NaBi₃O₄Cl₂
Band gap: 3.04 eV

ScCuCa0.01O2
Band gap: 3.91 eV

Y0.667Cu3Ti4O12
Band gap: 1.8 eV

Sr₅Ta₄O₁₅
Band gap: 4.75 eV